Values from experiment

composition & method & ordered moment [μB] \\
\hline
EuMnBi2 (I4/mmm, tetragonal layered, for Eu, 1.4 K) & experiment & 6.4 \\
Y2BaCuO5 (Pnma, orthorhombic Pnma, for Cu) & experiment & 0.55 \\
SrFeAsF (P4/nmm, in the orthorhombic phase below 180 K, at 2 K, by neutron diffraction, on a powder, for Fe) & experiment & 0.58 \\
UNiGa (P-62m, for U, 10 K) & experiment & 1.3 \\
EuMnBi2 (I4/mmm, tetragonal SrMnBi2-type, for Mn, 3 K) & experiment & 4.1 \\
Gd3In2Ga3O12 (Ia-3d, powder, for Gd, 2 K) & experiment & 6.82 \\
FeGe (P6/mmm, B35-type hexagonal kagome (CoSn type), for Fe) & experiment & 1.5 \\
LaMn2Si2 (I4/mmm, powder, for Mn, 4.2 K) & experiment & 2.74 \\
FeTe2ClO5 (P21/c, roughly, the largest amplitude in an elliptical, modulated cycloid, at 6 K, by neutron diffraction, on a single crystal, for Fe) & experiment & 4 \\
Ca2MnReO6 (P21/c, at 2 K, by neutron diffraction, on a powder, for Mn) & experiment & 4.35 \\
La2Co2Se2O3 (I4/mmm, powder, for Co) & experiment & 3.53 \\
DyGa (Cmcm, give or take 0.2, at 3 K, by neutron diffraction, for Dy) & experiment & 9.8 \\
RbFeO2 (Pbca, powder, for Fe) & experiment & 3.925 \\
NdMg (Pm-3m, give or take 0.1, at 1.6 K, by neutron diffraction, on a powder, for Nd) & experiment & 2.56 \\
Ba5Cr5O14 (P-3m1, 5-layer polytype, powder, for Cr, 5 K) & experiment & 1.4 \\
Sr2YRuO6 (P21/c, powder, for Ru) & experiment & 1.96 \\